## Mo2C (Pbcn, powder): First pressure derivative of the bulk modulus, dK/dP, from X-ray compression data with K0 = 307(5) GPa. Positive means the crystal stiffens as pressure rises; uncertainty 0.3
Measured results
value: 6.2 GPa/GPa

## HgSe (F-43m, 295 K): Hydrostatic pressure derivative dC11/dP of zinc-blende HgSe at room temperature, below the 9.5 kbar transition (positive: stiffens under pressure)
Measured results
value: 1.89 GPa/GPa

## Hf (P63/mmc, 295 K): Pressure derivative dKs/dP of the adiabatic bulk modulus of hcp Hf at zero pressure and room temperature (Ks0 = 110.4 GPa), from sound speeds measured up to 10.4 GPa (positive = stiffens under pressure)
Measured results
value: 3.7 GPa/GPa